| Crystal | Band gap (eV) |
|---|---|
| Cu0.68Ag0.3InTe2 | 0.9 |
| CaPtIn2 | 0 |
| BaCu3InS4 | 2.02 |
| Gd2InSbO7 | 2.9 |